Pb10Ag3Sb11S28
Bandgap: 1.39 eV

PbSbO2Br
Bandgap: 2.67 eV

RbPb2Cl5
Bandgap: 4.83 eV

Pb5Ge3O11
Bandgap: 3.2 eV